CeClO is a wide-gap material. Its gap is approximately 3.05 eV.

How wide is the gap in CsCe2CuSe4? It's about 1.55 eV.